The forbidden gap of YMo₆S₈ is 0 eV, as it is metallic. MgMoO₄ possesses a forbidden gap of 4.97 eV. VMoO₅ (E_g = 1.6 eV) is a semiconductor. ZrMo₂ has no forbidden gap: it is a metal. GdMo₆Se₈ is a metal, with no forbidden gap. It takes approximately 1.66 eV to lift an electron across the forbidden gap of Cd0.95Mn0.05Te.